Experimental results

- Fe2O3 (R-3c, powder): Change of the hexagonal cell volume of hematite (six Fe2O3 units, 301.78 Å^3 when undoped) per mol% of Fe replaced by Al (Al/(Al+Fe), 0 to 18 mol%), with the effect of structural OH separated out by multiple regression; negative means contraction: value (measured) -0.33 Å^3 per mol% Al